Reported measurements

FeS (P4/nmm, tetragonal PbO-type) | experimental | unit cell c = 5.043 Å
Ce2RhIn8 (P4/mmm, powder) | experimental | unit cell a = 4.667 Å, c = 12.24 Å
BaDy2Te4 (Pnma) | experimental | unit cell a = 13.657 Å, b = 4.452 Å, c = 16.146 Å, 35.06 Å³ per atom
RbTaWO6 (Fd-3m) | experimental | unit cell a = 10.344 Å